SiH0.8O0.1Cl0.1
Band gap: 2.53 eV

YPd2Si2
Band gap: 0 eV

Cu2SrSiS4
Band gap: 3.04 eV

CePtSi3
Band gap: 0 eV